$E_g$(InTlSnS4) = 1.8 eV. Dicalcium stannide (Ca2Sn) and stannous chloride (SnCl2) have bandgaps of 0.9 and 3.9 eV, respectively. La3Sn5 is metallic, so its bandgap is 0 eV. CuCrSnSe4 is a semiconductor whose bandgap is around 0.5 eV. Cadmium metastannate has a bandgap of approximately 3.0 eV.